ZrNi2Ga is a metal (Eg = 0 eV). The bandgap of FeGa5U is 0 eV, as it is metallic. It takes 2.6 eV to lift an electron across the bandgap of YFO (YFeO3). Take the bandgap of Ba2FeSbS5 to be approximately 0.95 eV.